Measured properties

HgTe (F-43m): Zn fraction x in Hg1-xZnxTe at which the band gap's temperature coefficient dEg/dT falls to zero; the coefficient is positive in Hg-rich crystals and decreases as Zn replaces Hg. At this x it is zero at higher temperatures only, and about +1e-5 eV/K below 60 K | experimental | value 0.392 Zn fraction x